| Material | Bandgap (eV) |
|---|---|
| AuIn₅Te₈ | 0.77 |
| In₂O₃ | 2.8 |
| AgGa0.5In0.5Se2 | 1.4 |
| Cu0.88Ag0.1InTe2 | 0.96 |
| Ga0.2In0.8Sb | 0.23 |
| CdIn₂Se₄ (α) | 1.51 |